The accepted value for the band gap of PdPAs is 0.45 eV.

The band gap of BiPdSe is 0 eV, as it is metallic.

Pd2Si is metallic, so its band gap is 0 eV.

Pd is a metal, with no band gap.

PdTh2 has a band gap of 0 eV. It is a metal.

LaPdSi3 has no band gap: it is a metal.

What is the band gap of FePd3? It has none, as it is a metal.

$E_g$(BaPd(IO3)4) = 1.97 eV.

P3Pd7 has no band gap: it is a metal.

UPd2Si2 is a metal, with no band gap.